Mn₄Ta₂O₉'s bandgap is around 3.5 eV.

Mn₃B₄ is metallic, so its bandgap is 0 eV.

The bandgap is 2.32 eV in Zn0.88Mn0.12Te, against 1.5 eV in Sm₂Mn₃Sb₄S₁₂.

The bandgap in Cs₂MnP₂Se₆ amounts to 2.19 eV.

Another example is NaMnPO₄, with a bandgap of 5.18 eV.